The band gap is 2.7 eV for Ba2MgMoO6, 0 eV for Mo3Re, 0 eV for Mo0.5Ru0.5 and 1.2 eV for FeZnMo3O8.